Laboratory data

According to lab measurements, BaIF (P4/nmm) has an elastic constant C33 of 32 GPa.

In the laboratory, TeO2 (P41212, 0 K) shows an elastic constant C33 of 116 GPa.

According to lab measurements, Li2B4O7 (I41cd) has an elastic constant C33 of 55 GPa.

In the laboratory, LiNiPO4 (Pnma, 295 K) shows an elastic constant C33 of 230 GPa.

According to lab measurements, Ti (P63/mmc, hcp alpha) has an elastic constant C33 of 181 GPa.

According to lab measurements, Co2SiO4 (Pnma) has an elastic constant C33 of 308 GPa.

According to lab measurements, As (R-3m, 295 K) has an elastic constant C33 of 59 GPa.

According to lab measurements, U (Cmcm, 300 K) has an elastic constant C33 of 267 GPa.